The accepted value for the gap of BaY2NiO5 is around 2.3 eV. The gap of NbNi2Sn is 0 eV, as it is metallic. The gap in Ca2NiOsO6 amounts to 0.33 eV. With a gap of 0.16 eV, FeNiSb6 is a narrow-gap material. The gap of Ni12P5 is 0 eV, as it is metallic. What is the gap of La3Ni2B2N3? It has none, as it is a metal.